Band gap
- Mo0.91W0.09Te2: 0.98 eV
- EuTe: 2.0 eV
- Zn0.88Mn0.12Te: 2.32 eV
- GaSe0.32Te0.68: 1.77 eV
- RbCuTeS3: 1.95 eV
- BiGaTeO6: 3.49 eV
- RhTeCl: 0.7 eV
- Pt3Te4: 0 eV
- AgInTe2: 0.96 eV
- Cd5Te4Se: 1.43 eV